Ni₃N is a metal, with no band gap.

Nb₄NiSi is a metal ($E_g$ = 0 eV).

The band gap of Li0.031Ni0.969O is 3.84 eV.

For Ni₃Si, the band gap is zero.

Ni0.5Zn0.5Fe2O4 exhibits a band gap of approximately 2.02 eV.

The band gap of DyNi₂B₂C is 0 eV, as it is metallic.